La2CaB10O19 is an insulator with an energy gap of about 8.3 eV. With an energy gap of 3.18 eV, LaBS3 is a wide-gap material. Zr0.75Nb0.25B2 has no energy gap: it is a metal. Fe2B has no energy gap: it is a metal. Mn2B is a metallic conductor, and has no energy gap. W2B has no energy gap: it is a metal.